hafnium digermanide
Band gap: 0 eV

HfS1.66Se0.34
Band gap: 1.73 eV

HfS0.4Se1.6
Band gap: 1.35 eV

CuGe2Hf
Band gap: 0 eV

Hf5Re24
Band gap: 0 eV

hafnium monoboride
Band gap: 0 eV